Sr2MnGe2OS6 is known to have a forbidden gap of 3.2 eV. Bi3SbO7 is a semiconductor. Its forbidden gap is 2.71 eV.